Reported measurements

| composition | unit cell, lab-measured |
|---|---|
| USi2Pt2 (P4/nmm) | a = 4.2 Å, c = 9.69 Å, 17.1 Å³ per atom |
| Nb0.4Ta0.6Se2 (P63/mmc) | a = 3.44 Å, c = 12.67 Å |
| BaIr2B2 (I4/mmm) | a = 3.94 Å |
| AgAu (Fm-3m) | a = 4.08 Å |
| La3AsS5Br2 (Cc, monoclinic, Pr3AsS5Cl2 type, 296 K) | a = 22.31 Å, b = 7.14 Å, c = 7.16 Å |
| La3Si2ClO8 (C2/c) | 14.8 Å³ per atom |
| CePd5Al2 (I4/mmm, powder, tetragonal ZrNi2Al5-type) | a = 4.16 Å, c = 14.88 Å |
| Ti6Tl5AgSe27 (P31c, 175 K) | a = 12.95 Å, c = 13.82 Å, 25.7 Å³ per atom |